OsP2 is characterized by a band gap of 1.2 eV.

The band gap of Os is 0 eV, as it is metallic.

OsNb has no band gap: it is a metal.

AsHfOs is a metal, with no band gap.

The band gap in OsP4 amounts to 0.4 eV.

Os2Y has no band gap: it is a metal.